For Sr2ScO3CuS, $E_g$ = 3.17 eV.

K2Sn2S5 has a forbidden gap of around 2.36 eV.

LiGaSiS4 is a wide-gap material. Its forbidden gap is 4.11 eV.

The forbidden gap of Mn2Ga2S5 is about 1.58 eV.

It takes around 1.8 eV to lift an electron across the forbidden gap of AgIn5S8.

For RuS1.95, $E_g$ = 1.36 eV.